Some typical values of the forbidden gap are 0.11 eV for Pb0.83Sn0.17Se, 2.0 eV for K2Ag2GeSe4, 1.83 eV for CaFeSeO (Pnma) and 2.0 eV for K2EuSiSe5.